MoO₃ has a band gap of 3.0 eV. CaMo₆S₈ has a band gap of 0 eV. It is a metal. Bi2Mo0.94W0.06O6 exhibits a band gap of 2.56 eV. Cs₂Mo₁₂Se₁₄ is metallic, so its band gap is 0 eV. La₂Mo₃O₁₂ ($E_g$ = 3.6 eV) is a wide-gap material. $E_g$(MoTe₂) = 1.0 eV. What is the band gap of MoC0.5? It has none, as it is a metal. TlMo₆O₁₇ has a band gap of 0 eV. It is a metal. The valence and conduction bands of K0.3MoO3 are separated by 0.15 eV. Mo₃Tc has no band gap: it is a metal.